Experimental results

- Ce0.9Lu0.1O1.95 (Fm-3m, doped, cubic fluorite): Young's modulus (measured) 219 GPa
- Sb2Te3 (R-3m, polycrystal, 300 K): Young's modulus (measured) 45 GPa
- InAg3 (P63/mmc, 303 K): Young's modulus (measured) 82 GPa
- FeSi (P213, polycrystal, 273 K): Young's modulus (measured) 312 GPa